Ru₇B₃ is a metallic conductor, and has no band gap. RuSb₂Te is a semiconductor whose band gap is 1.2 eV. RuGe is a narrow-gap material whose band gap is approximately 0.15 eV. For Sn₇Ru₃, the band gap is zero.